MoAl₂ has no energy gap: it is a metal.

CeAl₄Ni is a metal (Eg = 0 eV).

For VAl(TeO₄)₂, the energy gap is 2.9 eV.

Take the energy gap of barium thioaluminate (BaAl₂S₄) to be about 4.1 eV.

The conduction band of (Al0.17Ga0.83)2O3 lies around 4.98 eV above its valence band.

Aluminum telluride possesses an energy gap of about 2.5 eV.

CuAl0.5Ga0.5O2 has an energy gap of 2.84 eV.

The energy gap is 3.8 eV in AgScO₂, against 2.15 eV in AgGaGe₂Se₆.

AgGaSnSe₄ is a semiconductor whose energy gap is around 1.7 eV.